Measured properties

Measurements on Sr6GaN5 (P63/mcm, 173 K) yield a unit cell of a = 6.667 Å, c = 13 Å, 20.85 Å³ per atom.

Measurements on In1.881Fe0.119O3 (R-3c, nanostructure) yield a unit cell of a = 5.459 Å, c = 14.361 Å.

Measurements on Mg3Al2Si3O12 (Ia-3d) yield a unit cell of a = 11.459 Å, 9.40 Å³ per atom.

By experiment, one obtains for FeP4O11 (P-1, 293 K) a unit cell of 12.67 Å³ per atom.

By experiment, one obtains for TeMo3Se7I6 (P21/c, 295 K) a unit cell of 32.48 Å³ per atom.

Measurements on C4H11NBr2 (Pnma, 115 K) yield a unit cell of a = 19.674 Å, b = 6.932 Å, c = 5.704 Å, 10.80 Å³ per atom.

By experiment, one obtains for CaSn2Pd (Cmcm) a unit cell of a = 4.427 Å, b = 11.138 Å, c = 7.456 Å.

Measurements on AlAsO4 (P3121, 173 K) yield a unit cell of a = 5.022 Å, c = 11.215 Å, 13.61 Å³ per atom.

Measurements on Sr3Ge2As4 (P21/c) yield a unit cell of 27.21 Å³ per atom.

By experiment, one obtains for Ba2Ge4Pd5 (Cmce, 173 K) a unit cell of a = 10.93 Å, b = 14.164 Å, c = 5.881 Å, 20.69 Å³ per atom.

Measurements on CrPtSi (Pnma, powder) yield a unit cell of a = 6.164 Å, b = 3.808 Å, c = 7.267 Å.

By experiment, one obtains for NaCaFe2F7 (Fd-3m, 293 K) a unit cell of a = 10.447 Å.

By experiment, one obtains for TaCo3 (Pm-3m) a unit cell of a = 3.67 Å, 12.36 Å³ per atom.

Measurements on Ba4TbRu3O12 (R-3m, powder) yield a unit cell of a = 5.831 Å, c = 29.013 Å.

By experiment, one obtains for CsSnCl3 (P21/c, powder, 303 K) a unit cell of b = 7.419 Å.

Measurements on La3Au4 (R-3, 295 K) yield a unit cell of a = 14.038 Å, c = 6.225 Å.